The band gap of CuInSnSe4 is around 0.71 eV. With a band gap of about 0.58 eV, Ga0.877In0.123As0.112Sb0.888 is a semiconductor. The conduction band of Ba3ScInO5Cu2S2 lies approximately 2.41 eV above its valence band. With a band gap of around 2.3 eV, Al0.9In1.1Se3 is a semiconductor.